LiEuPSe4
Energy gap: 2.0 eV

NaMnPO4
Energy gap: 5.18 eV